Laboratory data

RuN2 (Pnnm): Lattice constant b (Pnnm) at a pressure of 28 GPa, down from 488.8 pm at ambient pressure by measurement -> value 478.3 pm